Values from experiment

When Na2Fe2Se2O (I4/mmm, powder, 300 K) is measured, the unit cell is a = 4.11 Å, c = 14.64 Å.
When Sr2NdTaO6 (P21/c) is measured, the unit cell is 14.7 Å³ per atom.
When K2SO4 (Pnma, powder) is measured, the unit cell is a = 7.49 Å, b = 5.76 Å, c = 10.07 Å.
When K2UCrI2O12 (P21/c, 193 K) is measured, the unit cell is 16.7 Å³ per atom.
Researchers measured Ni0.4Co0.6O (Fm-3m) and found that its unit cell is a = 4.22 Å.
Researchers measured Ca0.95La0.05Ti0.95Al0.05SiO5 (C2/c) and found that its unit cell is b = 8.71 Å.
Researchers measured SrAgAs (P63/mmc) and found that its unit cell is c = 8.29 Å.
Researchers measured Fe2MnSi (Fm-3m, L2_1 full Heusler, 300 K) and found that its unit cell is a = 5.66 Å.
Researchers measured NbSiAs (P4/nmm) and found that its unit cell is a = 3.49 Å, c = 7.9 Å, 16.0 Å³ per atom.
Researchers measured MgSO4 (Pnma, powder, 4.2 K) and found that its unit cell is b = 6.67 Å.
When KLaTe2 (R-3m) is measured, the unit cell is a = 4.67 Å, c = 24.41 Å, 38.4 Å³ per atom.
Researchers measured Te2Mo (P63/mmc) and found that its unit cell is a = 3.52 Å, c = 13.97 Å, 25.0 Å³ per atom.
Researchers measured Cd0.975Ni0.025S (P63mc, film) and found that its unit cell is a = 4.1 Å.
Researchers measured MnCr2O4 (Fd-3m, powder, cubic spinel, 300 K) and found that its unit cell is a = 8.44 Å.
When K2SrP4O12 (I-4, 296 K) is measured, the unit cell is a = 7.43 Å, c = 10.15 Å, 14.7 Å³ per atom.
Researchers measured La2O3 (Ia-3) and found that its unit cell is a = 11.42 Å.
When C4H5O5N3 (P21/c, 293 K) is measured, the unit cell is 10.0 Å³ per atom.
When K2ZnP2O7 (P42/mnm) is measured, the unit cell is a = 7.86 Å, c = 11.32 Å, 14.6 Å³ per atom.
When SrH6C6N4 (C2/c, 297 K) is measured, the unit cell is 10.5 Å³ per atom.
Researchers measured Ba2YReO6 (Fm-3m, powder, 300 K) and found that its unit cell is a = 8.37 Å.
When TaB2 (P6/mmm) is measured, the unit cell is a = 3.1 Å, c = 3.24 Å, 9.0 Å³ per atom.
When Gd2ScNbO7 (Fd-3m) is measured, the unit cell is a = 10.44 Å.
When ScFeO3 (R3c, powder) is measured, the unit cell is a = 5.2 Å, c = 13.94 Å.
Researchers measured LiEuS2O8 (Pnn2) and found that its unit cell is a = 7.63 Å, b = 7.63 Å, c = 5.57 Å, 13.5 Å³ per atom.